The valence and conduction bands of Zn0.51Ga0.49N0.49O0.51 are separated by around 2.65 eV.

Take the forbidden gap of barium yttrium tantalate to be about 4.6 eV.

The conduction band of BiOBr0.375I0.625 lies 1.76 eV above its valence band.

The valence and conduction bands of Sr2ZnCu2(SeO)2 are separated by 2.16 eV.

Scandium niobate (ScNbO4) has a 4.8 eV forbidden gap.

E_g(samarium orthoniobate (SmNbO4)) = 4.95 eV.

Pb2TiOF(SeO3)2Cl's forbidden gap is around 3.34 eV.

Li2Cd3(SeO3)4 has a 4.88 eV forbidden gap.

Bismuth tantalate possesses a forbidden gap of 2.7 eV.

The forbidden gap in NaCu2O2 amounts to about 2.25 eV.